K₂Ti₄O₉ has an energy gap of around 3.54 eV.

Another example is K₃Ta₂AsS₁₁, with an energy gap of 2.21 eV.

How wide is the energy gap in K₂FeGe₃Se₈? It's about 1.95 eV.

E_g(K₂PdBr₄) = 1.82 eV.

K₃Ta₃B₂O₁₂ is known to have an energy gap of 4.0 eV.

It takes about 0.65 eV to lift an electron across the energy gap of KSnAs.

KSnSb's energy gap is about 0.54 eV.

Another example is K₂Na₂Sn₃S₈, with an energy gap of 2.38 eV.

With an energy gap of around 4.3 eV, KY(WO₄)₂ is a wide-gap material.

KCu₄S₃ is a metal (E_g = 0 eV).